EuScCuS₃'s bandgap is about 1.63 eV.

The bandgap of ScPt₂ is 0 eV, as it is metallic.

Ge₂Sb₂Te₅ possesses a bandgap of 0.5 eV.

Cd(SbO₃)₂ possesses a bandgap of about 3.48 eV.

Mn(SbO₂)₂ is a semiconductor whose bandgap is 2.65 eV.

U₃Sb₄Rh₃ has a bandgap of 0 eV. It is a metal.

What is the bandgap of AlSb? It is 1.6 eV.

Sb₅O₇I is known to have a bandgap of about 3.3 eV.

The bandgap of Sb₂Se₃ is around 1.2 eV.

PdSbSe has no bandgap: it is a metal.